| Crystal | Band-gap energy (eV) |
|---|---|
| Pb₉As₄S₁₅ | 1.6 |
| CdSiAs₂ | 1.55 |
| FeAs₂ | 0.2 |
| In0.821Ga0.179As | 0.54 |
| As0.7P0.3 | 0.28 |
| AsP | 0.23 |